What is the band gap of Nb0.78Ta0.22CuO3? It is 1.97 eV. How wide is the band gap in CuTa₂O₆? It's 2.4 eV.